Experimental results

## SnAu (P63/mmc): Solid-solubility limit of Pt on the Au site of NiAs-type AuSn: the largest share of the Au atoms that Pt can replace (up to about Au0.5Pt0.5Sn), from a study of the Au-Pt-Sn phase relations at 400 °C
Lab-measured results
value: 50 % of Au atoms replaced by Pt